| Material | Band gap (eV) |
|---|---|
| BaZnBi2 | 0 |
| BaNbO2N | 1.7 |